CePtAl₃ has no bandgap: it is a metal. CeMg₂Cu₉ has a bandgap of 0 eV. It is a metal. CeBRh₃ is metallic, so its bandgap is 0 eV. CeGa₂ is a metal, with no bandgap.